- BaYCo2O5 (P4/mmm, powder): Temperature below which G-type antiferromagnetic order is accompanied by a slight tetragonal (P4/mmm) to orthorhombic (Pmmm) distortion: a = 3.89219 Å and b = 3.88498 Å at 300 K, against a = b = 3.89069 Å in the paramagnet at 400 K: value (measured) 330 K
- RbCdF3 (Pm-3m): Structural transition temperature of RbCdF3 with 50% of the Rb replaced by K: the fourth highest of five successive transitions: value (measured) 232 K
- Ca3(CoO3)2 (R-3c, powder): Magnetic transition temperature of Ca3CoIrO6, with half of the Co replaced by Ir: an abrupt drop of the zero-field-cooled magnetisation, read by the author as antiferromagnetic order of ferromagnetic chains (undoped Ca3Co2O6 orders ferrimagnetically at 25 K in the same work): value (measured) 32 K
- ZrC (Fm-3m): Critical (consolute) temperature of the miscibility gap of rock-salt Zr1-xTixC, at about x = 0.55 (45 mol% ZrC); below it the solid solution separates into Zr-rich and Ti-rich carbides, above it ZrC and TiC mix in all proportions: value (measured) 2273 K
- AlNi (Pm-3m): Néel temperature (conical antiferromagnetic order) of B2 NiAl with half of the Al replaced by Mn, NiAl0.5Mn0.5: value (measured) 313 K
- MnCoGe (P63/mmc, polycrystal): Ferromagnetic Curie temperature of mainly hexagonal MnCoGe with 3% of the Mn (not Ge) replaced by W, Mn0.97W0.03CoGe; it falls as more W is added: value (measured) 284 K
- Nb3Al (Pm-3n, film): Approximate drop in the superconducting transition temperature of Nb3Al when nominally 1% of the Nb is replaced by Zr (positive means Tc is lower than in undoped Nb3Al, about 18 K): value (measured) 0.6 K
- NbFe2 (P63/mmc, polycrystal): Néel temperature of stoichiometric NbFe2: on cooling, the paramagnet orders into a small-moment spin-density wave (not a ferromagnet), seen as a peak in the AC susceptibility: value (measured) 10 K
- CoB (Pnma): Ferromagnetic Curie temperature of Co0.2Mn0.8B, that is CoB with 80% of the Co replaced by Mn: value (measured) 510 K
- Cr (Im-3m): Néel temperature (spin-density-wave antiferromagnetic order) of bulk Cr with 6.4 at.% Co; pure Cr orders at 311 K: value (measured) 290 K
- BaTiO3 (Amm2, powder): Temperature of the ferroelectric rhombohedral to ferroelectric orthorhombic (Amm2) transition of BaTiO3 with 32% of Ba replaced by Sr; it falls as Sr is added: value (measured) 176 K
- BaGa2 (P6/mmm): Ordering temperature of the buckling of the Ga/Ge honeycomb layers in BaGaGe (BaGa2 with half of the Ga replaced by Ge): on cooling, a second-order transition from the AlB2-type P6/mmm phase with randomly buckled layers to the coherently buckled CaIn2-type P6_3/mmc phase with doubled c: value (measured) 253 K
- SrFeO3 (Pm-3m, powder): Approximate temperature of long-range G-type antiferromagnetic ordering in cubic SrFe0.75Cr0.25O2.525, which has 25% of the Fe replaced by Cr and also about one oxygen site in six vacant (not the oxygen-stoichiometric perovskite): value (measured) 565 K
- MnGe (P213, film, (111) face): Helimagnetic ordering temperature of MnGe(111) films 22.9 and 29.4 nm thick: the highest in a thickness series of films up to 40 nm, in which every measured film orders above the bulk temperature: value (measured) 206 K
- VO2 (P42/mnm): Temperature of the transition from the insulating monoclinic M2 phase to the metallic rutile phase on heating, with 0.4% of V replaced by Ga (nominal); higher than the roughly 340 K of undoped VO2: value (measured) 355 K
- Fe2N (P-31m, powder): Ferromagnetic Curie temperature of epsilon-Fe2(N0.706C0.294)0.92, with carbon in place of 29.4% of the nitrogen; higher than the 222 K of carbon-free epsilon-Fe2N0.91 with nearly the same interstitial content: value (measured) 340 K